| Crystal | E_g (eV) |
|---|---|
| Ca₅Bi₂(NH)₂ | 0.94 |
| Cs₂HgSe₂(H₂O)₂ | 2.4 |
| Mn₂As₄H₃₂S₁₆N₈ | 2.31 |
| C₃H₇NO₂S | 4.68 |
| C₂₆H₁₆ | 1.4 |
| EuH₂ | 1.85 |